- CuI (F-43m, film, zincblende (gamma), 300 K): electronic permittivity (measured) 4.77